Bandgap
- BiBr0.5I0.5: 0.1 eV
- lead bismuth oxybromide: 2.47 eV
- KPbBiSe₃: 0.58 eV
- BaBiSe₃: 0.9 eV
- Bi₄O₅I₂: 2.18 eV
- bismuth orthotantalate: 2.7 eV